{"formula": "In2O3 (Ia-3, 300 K)", "source": "lab-measured", "thermal conductivity [W/(m K)]": 15}
{"formula": "AgSbSe2 (Fm-3m, 300 K)", "source": "lab-measured", "thermal conductivity [W/(m K)]": 0.77}
{"formula": "GaN (P63mc, 300 K)", "source": "lab-measured", "thermal conductivity [W/(m K)]": 210}
{"formula": "CdSe (P63mc, 295 K)", "source": "lab-measured", "thermal conductivity [W/(m K)]": 7.498}
{"formula": "Li0.8Ag0.2InSe2 (Pna21, 295 K)", "source": "lab-measured", "thermal conductivity [W/(m K)]": 2.1}
{"formula": "PbTe0.5Se0.5 (Fm-3m, subtracted, 295 K)", "source": "lab-measured", "thermal conductivity [W/(m K)]": 0.88}
{"formula": "CaMgSiO4 (Pnma, polycrystal, 98.3% dense, 308 K)", "source": "lab-measured", "thermal conductivity [W/(m K)]": 3.31}
{"formula": "BAs (F-43m, 300 K)", "source": "lab-measured", "thermal conductivity [W/(m K)]": 1200}
{"formula": "HgTe (F-43m, 300 K)", "source": "lab-measured", "thermal conductivity [W/(m K)]": 2.5}
{"formula": "EuCuSb (P63/mmc, polycrystal, subtracted, 300 K)", "source": "lab-measured", "thermal conductivity [W/(m K)]": 3}
{"formula": "In0.52Al0.48As (F-43m, 295 K)", "source": "lab-measured", "thermal conductivity [W/(m K)]": 2.24}
{"formula": "HfSiO4 (I41/amd, polycrystal, 295 K)", "source": "lab-measured", "thermal conductivity [W/(m K)]": 11}
{"formula": "Er3Ga5O12 (Ia-3d, 300 K)", "source": "lab-measured", "thermal conductivity [W/(m K)]": 7}
{"formula": "RbCl (Fm-3m, 300 K)", "source": "lab-measured", "thermal conductivity [W/(m K)]": 2.8}
{"formula": "BiSe (P-3m1, subtracted, 300 K)", "source": "lab-measured", "thermal conductivity [W/(m K)]": 0.6}
{"formula": "Lu2O3 (Ia-3, 295 K)", "source": "lab-measured", "thermal conductivity [W/(m K)]": 12.5}
{"formula": "PH6NO4 (I-42d, along c, 303 K)", "source": "lab-measured", "thermal conductivity [W/(m K)]": 0.52}
{"formula": "SrY2O4 (Pnma, polycrystal, 99% dense, 300 K)", "source": "lab-measured", "thermal conductivity [W/(m K)]": 7.6}
{"formula": "Pb0.9Sn0.1Te0.2Se0.8 (Fm-3m, subtracted, 295 K)", "source": "lab-measured", "thermal conductivity [W/(m K)]": 0.87}
{"formula": "Mg2Si (Fm-3m, 300 K)", "source": "lab-measured", "thermal conductivity [W/(m K)]": 7.9}
{"formula": "Bi2Te3 (R-3m, 300 K)", "source": "lab-measured", "thermal conductivity [W/(m K)]": 1.6}
{"formula": "ZrCoSb (F-43m, polycrystal, 300 K)", "source": "lab-measured", "thermal conductivity [W/(m K)]": 21}
{"formula": "BaCu2S2 (I4/mmm, polycrystal, 295 K)", "source": "lab-measured", "thermal conductivity [W/(m K)]": 0.6}
{"formula": "UO2 (Fm-3m, polycrystal, 95.8% dense, 300 K)", "source": "lab-measured", "thermal conductivity [W/(m K)]": 6.8}
{"formula": "CaSO4 (Cmcm, polycrystal, 98.9% dense, 302 K)", "source": "lab-measured", "thermal conductivity [W/(m K)]": 5.23}
{"formula": "Mg0.999Tm0.001MoO4 (C2/m, 295 K)", "source": "lab-measured", "thermal conductivity [W/(m K)]": 2.64}
{"formula": "InTe (I4/mcm, along c, subtracted, 300 K)", "source": "lab-measured", "thermal conductivity [W/(m K)]": 1.2}
{"formula": "In2O3 (Ia-3, 300 K)", "source": "lab-measured", "thermal conductivity [W/(m K)]": 13.1}
{"formula": "CeO2 (Fm-3m, 300 K)", "source": "lab-measured", "thermal conductivity [W/(m K)]": 10.8}
{"formula": "BaGa2GeS6 (R3, in the basal plane, 298 K)", "source": "lab-measured", "thermal conductivity [W/(m K)]": 0.91}
{"formula": "BAs (F-43m, 295 K)", "source": "lab-measured", "thermal conductivity [W/(m K)]": 2400}
{"formula": "LiIO3 (P63, in the basal plane, 298 K)", "source": "lab-measured", "thermal conductivity [W/(m K)]": 1.27}